composition	unit cell (experimental)
Sb2S3 (Pnma)	a = 11.31 Å, b = 3.84 Å, c = 11.22 Å, 24.4 Å³ per atom
C14H8N2OSe2 (Pna21, 298 K)	a = 19.87 Å, b = 5.1 Å, c = 12.69 Å, 11.9 Å³ per atom
Cu2H2C2N3Cl2 (Imma, 293 K)	a = 6.76 Å, b = 6.98 Å, c = 12.34 Å, 13.2 Å³ per atom
Sm2C(NO)2 (P-3m1, powder)	a = 3.83 Å, c = 8.27 Å
V0.87CoSb (F-43m)	a = 5.81 Å
P3Pb5ClO12 (P63/m)	a = 10 Å, c = 7.34 Å, 15.1 Å³ per atom
Li3PO4 (Pnma)	a = 10.46 Å, b = 6.11 Å, c = 4.92 Å, 9.8 Å³ per atom
EuGa4 (I4/mmm, tetragonal BaAl4-type, 90 K)	a = 4.39 Å, c = 10.67 Å
Fe0.9Ni0.1O2H (Pnma, doped, goethite (alpha), Pbnm setting, 300 K)	a = 9.98 Å, b = 3.03 Å, c = 4.63 Å
Ho3BWO9 (P63, powder, hexagonal, 300 K)	a = 8.48 Å, c = 5.31 Å
Ir0.509Pt0.491 (Fm-3m, 295 K)	a = 3.88 Å
CuH3C2NCl (Pnma)	a = 8.54 Å, b = 3.87 Å, c = 12.69 Å, 13.1 Å³ per atom
Na2Ca0.004SO4 (Fddd, 298 K)	b = 9.82 Å
Cr0.36Mn0.36Fe0.36Co0.36Ni0.36Ga1.2O4 (Fd-3m, cubic spinel)	a = 8.35 Å
NiPSe3 (C2/m)	c = 6.87 Å
Y5Ge1.4Sb1.6 (P63/mcm)	a = 8.63 Å, c = 6.33 Å